Take the band gap of K₄Hf₃Se₁₄ to be 2.02 eV. RbHfCuSe₃ exhibits a band gap of 1.2 eV. HfNi₂Sn is metallic, so its band gap is 0 eV. Hf₃Co(CuS₄)₂'s band gap is 0.22 eV. For LaHfO₂N, $E_g$ = 3.35 eV. Ba2Hf0.96Zr1.04S6 exhibits a band gap of 1.92 eV. CsHfCuSe₃ exhibits a band gap of around 1.2 eV. How wide is the band gap in HfSe₃? It's 1.02 eV. HfRh is metallic, so its band gap is 0 eV. KHfCuSe₃ is characterized by a band gap of 1.3 eV.